The band gap is 2.41 eV for Li₂PbGeS₄, 2.26 eV for MgY₆Si₂S₁₄, 1.6 eV for Pb₉As₄S₁₅, 3.74 eV for Li₄P₂S₆, 2.05 eV for Tl₂Hg₃S₄ and 1.3 eV for Bi₂S₃.